With a band gap of approximately 1.62 eV, Cu3GdS3 is a semiconductor.

K2Sn2S5 (Eg = 2.36 eV) is a semiconductor.

What is the band gap of InCuSnS4? It is 1.52 eV.

The band gap of Sr2SnS3F2 is 3.06 eV.

Take the band gap of RbZnAgS2 to be 2.05 eV.

Ag5P(S2Cl)2 and CsGaS3 have band gaps of 2.71 and 2.78 eV, respectively.

Eg(Ba3FeS4Cl) = 1.65 eV.

Sr2Sb2S3O2 is a semiconductor whose band gap is around 2.44 eV.

The valence and conduction bands of Ba2Cd2Cu2S5 are separated by 2.21 eV.